Reported measurements

As measured, CeIrIn5 (P4/mmm, from the specific heat) is found to have a Sommerfeld coefficient of 720 mJ/(mol K²).
As measured, PuPt2In7 (I4/mmm, from 7 to 13 K, from the heat capacity, on a single crystal) is found to have a Sommerfeld coefficient of 250 mJ/(mol K²).
As measured, Ta3Sb (Pm-3n, in a somewhat non-stoichiometric sample, from the heat capacity, on a sintered polycrystal) is found to have a Sommerfeld coefficient of 4.3 mJ/(mol K²).
As measured, IrGe (Pnma, below 6 K, from the heat capacity, on a polycrystal) is found to have a Sommerfeld coefficient of 3.5 mJ/(mol K²).
PuRh2 (Fd-3m, at low temperatures, from the specific heat) was studied experimentally, and its Sommerfeld coefficient equals 145 mJ/(mol K²).
As measured, YbAl3 (Pm-3m, roughly, at a low temperature, from the heat capacity, on a single crystal) is found to have a Sommerfeld coefficient of 50 mJ/(mol K²).
BaRh2P2 (I4/mmm, from 0.5 to 1.0 K, by heat capacity, on single crystals) was studied experimentally, and its Sommerfeld coefficient equals 9.2 mJ/(mol K²).
As measured, CeMo2Si2C (P4/mmm, below 12 K, by heat capacity, on a polycrystal) is found to have a Sommerfeld coefficient of 23 mJ/(mol K²).